Consider PbS0.5Se0.5, which has a band gap of 0.33 eV. BiCuOS0.5Se0.5 is a semiconductor whose band gap is around 0.89 eV. Going from Ir₆In₃₂S₂₁ to silver sulfate (Ag₂SO₄), the band gap rises from 1.48 eV to 3.86 eV. The accepted value for the band gap of Na₂Zn₂S₃ is about 3.6 eV. The band gap in BaSF amounts to about 2.7 eV. RbEuAsS₃ exhibits a band gap of around 2.0 eV. LaOCuS has a wider band gap (3.1 eV) than plutonium monosulfide (PuS) (0.24 eV). Another example is Cu₂PbGeS₄, with a band gap of around 1.55 eV.